Sodium hexatitanate (Na2Ti6O13) possesses a band gap of around 3.5 eV.

For sodium chloride (NaCl), the band gap is 8.7 eV.

For Na3CuSnSe4, the band gap is around 2.07 eV.

Cesium sodium indium chloride has a band gap of about 4.9 eV.

Sodium manganese phosphate (NaMnPO4) ($E_g$ = 5.18 eV) is an insulator.

Cu3NaSn2O6 has a band gap of about 2.2 eV.